Energy gap
- Cs2SnBr4.25Cl1.75: 3.33 eV
- CsPbBr0.9Cl2.1: 2.72 eV
- Cs₄MnSb₂Cl₁₂: 2.98 eV
- Co₄La₃Sn₁₃: 0 eV
- Y₂Co₁₇: 0 eV
- UCoAl: 0 eV
- Co(SbO₃)₂: 1.82 eV
- CoGa₃: 0 eV
- cobalt triphosphide: 0.43 eV
- cobalt aluminide: 0 eV